{"formula": "MgF2 (P42/mnm): Clapeyron slope dP/dT of the boundary between rutile and CaCl2-type (Pnnm) MgF2 from 300 to 700 K; positive means the transition pressure rises on heating", "source": "lab-measured", "value [MPa/K]": 8.7}